Table 9. Band gap of some solids
Material	Eg (eV)
C18H14N2O2S2	2.46
C (diamond)	5.47
C4H19Cs19Hg7N4Se19	2.1
yttrium palladium borocarbide (YPd2B2C)	0
plutonium sesquicarbide (Pu2C3)	0
LuB2C2	0
C10H4N4S4	2.61
C8H6Cl2N2	3.8
Na2Ca2(CO3)3	6.05
Ga2Mo2C	0